PbTb2Te4 possesses an energy gap of 0.49 eV. It takes 3.98 eV to lift an electron across the energy gap of Li2HfTeO6.